The gap of B4.3C is approximately 2.09 eV. W2C is a metal (Eg = 0 eV). C3H7NO2S has a 4.68 eV gap. Cs3Bi1.2Sb0.8Br9 exhibits a gap of approximately 2.47 eV.